What is the band gap of SrPd2As2? It has none, as it is a metal.

Consider SrCuSF, which has a band gap of around 3.1 eV.

Take the band gap of Sr3Ti2O5F4 to be 3.51 eV.

SrPd2P2 has a band gap of 0 eV. It is a metal.

Consider Sr2ScO3CuSe, which has a band gap of 2.95 eV.

E_g(Sr2ScO3F) = 5.38 eV.